Some typical values of the bandgap are 2.6 eV for Tl2Ge2S5 and 1.41 eV for Cu2.10Zn1.02Ge0.77Si0.20Se4.